For In₂Ge₂O₇, the band gap is about 4.43 eV. For Ca₂SnO₄, Eg = 5.05 eV. Going from Ni(HO)₂ to InBO₃, the band gap rises from 3.5 eV to 5.3 eV. The valence and conduction bands of Ba₂Sb₂O₂S₃ are separated by about 2.78 eV. Another example is KZn₂BO₃Cl₂, with a band gap of 6.39 eV. The band gap is 3.65 eV in ZrTiO₄, against 2.61 eV in Na₃BiO₄. The band gap in Dy₂O₃ amounts to 5.0 eV. Sr₂FeNbO₆ is known to have a band gap of 2.06 eV.